The valence and conduction bands of gadolinium manganite are separated by approximately 1.2 eV. IrMn₃ has no band gap: it is a metal. Mn(BiTe₂)₂ has a 0.17 eV band gap. Mn₃Sn is metallic, so its band gap is 0 eV. Consider Mn0.55Zn0.45GeN2, which has a band gap of around 2.6 eV. Ag₂MnSnS₄ exhibits a band gap of approximately 2.0 eV. Platinum manganese is a metal (Eg = 0 eV). Eg(Ca₃Mn₂O₇) = 1.29 eV. The band gap is 2.27 eV in manganese phosphorus triselenide (MnPSe₃), against 0.31 eV in MnSb₂Se₄.